compound, source, value [muB per Fe]
"TiO2 (P42/mnm, film, 300 K): Ferromagnetic moment per Fe atom in rutile with 5% of Ti replaced by Fe, after vacuum annealing at 600 °C, at 300 K and 2000 Oe (nearly constant from 5 to 350 K)", experimental, 0.48